Some typical values of the band gap are 0 eV for YPd3 and 0.22 eV for SrPd3O4.